| Crystal | Bandgap (eV) |
|---|---|
| YbPdCu4 | 0 |
| ZnS0.5Te0.5 | 2.36 |
| ZnS0.7O0.3 | 3.1 |
| ZnBi2O6 | 1.8 |